Reported measurements

## CrTe (P63/mmc, powder): Thermal expansion coefficient of the a axis (about the same for c) in paramagnetic CrTe just above the Curie temperature. Positive means expansion on heating; in the ferromagnetic state just below the transition the a-axis value is -65e-6 per K
Lab-measured results
value: 28 1e-6 per K